Reported measurements

Se (P3121, nanostructure): Decrease (red shift) of the E2 chain-stretching Raman mode (233 cm-1) of trigonal Se per 1% of uniaxial, not biaxial, tensile strain along the c axis (the chains), for strains under 1%; a positive value means the frequency falls under tension | lab-measured | value 1.3 cm-1 per % strain
Te (P3221, film): Decrease of the upper E Raman frequency (E2, about 142 cm-1) of a Te flake per 1% of uniaxial (not biaxial) tensile strain along the in-plane c axis; a positive value is a red shift. Strain along the in-plane a axis gave no measurable shift | lab-measured | value 1.2 cm-1 per % strain
As (Cmce, film, 15.8 nm): Slope of the B2g Raman mode (about 226 cm-1, zigzag vibration) of black arsenic with uniaxial strain along the armchair direction ([001] in Cmce), fitted on the tensile side, 0 to +0.31%. Positive strain is tensile. The points are scattered and the authors call the shift negligible | lab-measured | value 0.02 cm-1 per % strain